The energy gap is 1.32 eV for Pb5Sb4S11, 0.18 eV for Bi0.6Sb1.4Te3, 0.27 eV for Mg3Sb1.4Bi0.6 and 0.31 eV for Cu3SbSe4.